Strontium orthotitanate is a wide-gap material. Its gap is 3.52 eV.

Trititanium aluminide is a metallic conductor, and has no gap.

The gap of TiRh is 0 eV, as it is metallic.

What is the gap of titanium digermanide? It has none, as it is a metal.

Nb0.875Ti0.125 is metallic, so its gap is 0 eV.

Ti3S is a metal, with no gap.

The accepted value for the gap of Zr0.8Ti0.2S3 is 1.65 eV.

Titanium(II) hydride is metallic, so its gap is 0 eV.

Going from TiSiRu2 to Li2Nd2Ti3O10, the gap rises from 0.24 eV to 3.65 eV.